Values from experiment

- Na2MoO4 (Fd-3m, 298 K): formation enthalpy (experimental) -1469 kJ/mol
- LiBO2 (P21/c, at 298 K): formation enthalpy (experimental) -1022 kJ/mol
- CoHf (Pm-3m, 298 K): formation enthalpy (experimental) -85.6 kJ/mol
- K2PdF6 (P-3m1, at 298 K, by solution calorimetry): formation enthalpy (experimental) -2040 kJ/mol
- CsMoF6 (R-3, 298 K): formation enthalpy (experimental) -2117 kJ/mol
- NaVO3 (C2/c): formation enthalpy (experimental) -1150 kJ/mol
- Ti5Si4 (P41212): formation enthalpy (experimental) -707 kJ/mol
- BaSiO3 (P212121, 298 K): formation enthalpy (experimental) -1628 kJ/mol